Cu₂PHO₅ exhibits a band gap of about 3.2 eV. In3As1.989P1.011 has a band gap of approximately 0.7 eV.